Magnesium phosphide (Mg3P2) (Eg = 1.6 eV) is a semiconductor.

For InAs0.76P0.24, Eg = 0.61 eV.

Mg2PN3 is a wide-gap material. Its energy gap is about 5.0 eV.

The accepted value for the energy gap of Al0.44In0.56P is about 2.33 eV.